Lithium thiogallate (LiGaS2) is known to have a bandgap of about 4.15 eV. The bandgap of Y3GaS6 is 2.88 eV.